U3Si
Band gap: 0 eV

UMn2
Band gap: 0 eV

UPd2Si2
Band gap: 0 eV

MnU6
Band gap: 0 eV